Band gap
- CrSb₂: 0.16 eV
- CrAg(PS₃)₂: 1.32 eV
- ZnCr₂Se₄: 1.28 eV
- CeCrB₄: 0 eV